Values from experiment

V2O5 (Pmmn, orthorhombic layered (Pmmn), optical reflectance) | lab-measured | optical gap 2.4 eV
CdO (Fm-3m, film, Optical gap) | lab-measured | optical gap 2.4 eV
Gd1.9Tb0.1O2S (P-3m1, doped, hexagonal, UV-vis diffuse reflectance) | lab-measured | optical gap 3.9 eV
Sr2CaWO6 (P21/c, at room temperature, from the onset of optical absorption) | lab-measured | optical gap 3.6 eV
Cd0.97Pb0.03O (Fm-3m, film, UV/VIS spectrophotometry) | lab-measured | optical gap 2.8 eV
K2SrTa2O7 (I4/mmm, roughly, at an unstated temperature, by diffuse reflectance, on a powder) | lab-measured | optical gap 3.8 eV
SnO2 (P42/mnm, film, tetragonal (rutile, cassiterite), UV-Vis-NIR transmission) | lab-measured | optical gap 3.8 eV
CoP3 (Im-3, at an unstated temperature) | lab-measured | optical gap 0.5 eV
SnO1.961Cl0.039 (P42/mnm, film, UV-vis) | lab-measured | optical gap 3.8 eV
C18H14N2O2S2 (P21/c, diffuse reflectance) | lab-measured | optical gap 2.5 eV
Sn0.995Co0.005O2 (P42/mnm, film, transmittance) | lab-measured | optical gap 4.0 eV
SnC2(SN)2 (P-1, powder, diffuse reflectance) | lab-measured | optical gap 3.4 eV